Nb8Cu2O21 (E_g = 1.65 eV) is a semiconductor. What is the bandgap of CuPd? It has none, as it is a metal. Another example is LiCu3TiTe4, with a bandgap of 1.34 eV. Cu3BiS3 is a semiconductor whose bandgap is around 1.2 eV. CuYO2 is a wide-gap material. Its bandgap is 3.5 eV. Going from Cu3AsS4 to Cu2I2Se6, the bandgap rises from 1.24 eV to 1.95 eV. CuAl has no bandgap: it is a metal. Ba3In2O5Cu2S1.5Se0.5's bandgap is about 1.65 eV. How wide is the bandgap in dicopper telluride (Cu2Te)? It's approximately 1.04 eV.